| Material | E_g (eV) |
|---|---|
| Lu(FeGe)₂ | 0 |
| LuRu₂ | 0 |
| Lu0.5Tm0.5VO4 | 3.66 |
| lutetium dicarbide (LuC₂) | 0 |